Rb₆Ta₄S₂₅ is a semiconductor whose band gap is approximately 2.35 eV. Rb₃Cu₈Se₆ has no band gap: it is a metal. RbI is known to have a band gap of 6.1 eV. Consider Rb₂TeCl₆, which has a band gap of 2.38 eV. RbH₃(SeO₃)₂ is a wide-gap material with a band gap of 4.84 eV. RbSn₂Br₅ is a wide-gap material with a band gap of about 3.08 eV.